| Crystal | Band-gap energy (eV) |
|---|---|
| trirubidium antimonide | 1.0 |
| Rb2SnBr5.5I0.5 | 2.29 |
| rubidium (Rb) | 0 |
| RbTb₂CuSe₄ | 1.62 |
| Rb₆(PS₅)(P₂S₁₀) | 2.3 |
| rubidium telluride (Rb₂Te) | 3.3 |